Table 3. Bandgap of some solids
Material	E_g (eV)
Tl3NbS4	2.58
CuIr2S4	0.15
RuS1.95	1.36
SnS1.25Se0.75	1.71
In6S7	0.64
Tl2Sn2S5	1.17
Sr2ZnGe2OS6	3.3
SrGe2O3S2	3.73
Ba2Hf0.96Zr1.04S6	1.92
CsAgCdS2	2.42